The bandgap is 5.3 eV in InBO3, against 1.38 eV in In2FeS4.